Experiment gives CaSO4 (Cmcm, relative to liquid CS₂, by solid-state NMR, for S) an NMR chemical shift of 326 ppm. Experiment gives NaF (Fm-3m, relative to aqueous NaCl, by magic-angle-spinning NMR, on a powder of several phases, for Na) an NMR chemical shift of 7 ppm. Experiments find that LiAl(SiO3)2 (C2/c, relative to tetramethylsilane, by magic-angle-spinning NMR, on a natural sample, for Si) has an NMR chemical shift of -91 ppm.